AgAlGeSe4 is characterized by a band gap of around 2.02 eV.

What is the band gap of PrAg2In? It has none, as it is a metal.

How wide is the band gap in AgTlTe2? It's around 0.6 eV.

AgYSiS4 has a wider band gap (3.18 eV) than magnesium silver antimonide (MgAgSb) (0.16 eV).

For AgIn5Se8, $E_g$ = 1.1 eV.

The valence and conduction bands of silver aluminum oxide (AgAlO2) are separated by around 2.95 eV.

$E_g$(AgPbBiSe3) = 0.48 eV.

The band gap of CsAgCl2 is 4.17 eV.

Ag2S (monoclinic)'s band gap is 1.0 eV.